Hg₂GeTe₄ exhibits a bandgap of about 0.4 eV.

What is the bandgap of Hg₄BiSe₂Cl₅? It is 2.53 eV.